Cd0.277Hg0.723Te possesses a gap of approximately 0.2 eV.

Cd4SiSe6 has a gap of around 1.95 eV.

Cd3PCl3 possesses a gap of about 2.7 eV.

How wide is the gap in Na6CdS4? It's around 2.92 eV.